In the laboratory, Ir0.75Cr0.25O2 (P42/mnm, 89 nm) shows a unit cell of a = 4.488 Å, c = 3.106 Å.

According to lab measurements, Ni0.9Zn0.1O (Fm-3m, nanostructure, 293 K) has a unit cell of a = 4.188 Å.

According to lab measurements, C2H2Br (P21/c, 173 K) has a unit cell of 13.40 Å³ per atom.

In the laboratory, EuNiGe3 (I4mm, powder, BaNiSn3-type tetragonal, 300 K) shows a unit cell of a = 4.337 Å, c = 9.88 Å.

In the laboratory, TbAl (Pbcm, powder, orthorhombic Pbcm) shows a unit cell of a = 5.85 Å, b = 11.4 Å, c = 5.63 Å.

In the laboratory, C6H9O4N15 (P-1, 102 K) shows a unit cell of 9.53 Å³ per atom.

In the laboratory, CoC12O10N10H12S2 (P-1, 293 K) shows a unit cell of 11.17 Å³ per atom.

According to lab measurements, ThIr2 (Fd-3m) has a unit cell of a = 7.661 Å, 18.73 Å³ per atom.